Bandgap
- PuRu2: 0 eV
- LaRuSi3: 0 eV
- RuS1.90: 1.25 eV
- ruthenium(IV) oxide (RuO2): 0 eV
- Ga4SnS7: 3.1 eV
- antimony(III) sulfide: 1.7 eV
- Li2SrSiS4: 3.94 eV
- copper germanium sulphide: 1.59 eV
- Ag2PbGeS4: 1.68 eV
- CuBS2: 3.61 eV